Table 4. Band gap of some solids
Material	$E_g$ (eV)
CdEr2S4	1.8
BS	3.1
CdYb2S4	2.5
(K3I)SmB12(GaS4)3	2.35
Ba2SnS3F2	3.21
Pb2As2S5	1.64